AuMn is a metallic conductor, and has no band gap.

The band gap of AuZn is 0 eV, as it is metallic.

For Cs₂Au₂Br₆, $E_g$ = 1.6 eV.

EuAuIn is a metal ($E_g$ = 0 eV).